For Bi₃Re₃O₁₁, the band gap is zero.

What is the band gap of La₂CaB₁₀O₁₉? It is approximately 8.3 eV.

Ti0.995Cu0.005O2 possesses a band gap of around 3.17 eV.

Sn₃PO₅F has a band gap of about 3.62 eV.

The band gap in Nb₂O₅ amounts to around 3.4 eV.

Li₂O's band gap is 8.0 eV.

E_g(CuCo₂O₄) = 1.38 eV.

Sr₃Ti₂O₅F₄ is characterized by a band gap of 3.51 eV.

The band gap of Sr₃Al₂O₆ is 6.3 eV.

The band gap of In(PO₃)₃ is 5.6 eV.